LuIO (P4/nmm) by measurement -> unit cell a = 3.85 Å
LaAl20V2 (Fd-3m) by measurement -> unit cell a = 14.622 Å, 16.99 Å³ per atom